Measurements on CeAlGe (I41md, body-centred tetragonal) yield a unit cell of a = 4.29 Å, c = 14.74 Å.

By experiment, one obtains for Cs2Sn0.5Ti0.5Br6 (Fm-3m, vacancy-ordered double perovskite, cubic) a unit cell of a = 10.73 Å.

Measurements on Sn3Pd (Cmce) yield a unit cell of a = 17.15 Å, b = 6.46 Å, c = 6.49 Å, 22.5 Å³ per atom.

By experiment, one obtains for K4Eu2UGe4O16 (P-1, 296 K) a unit cell of 16.2 Å³ per atom.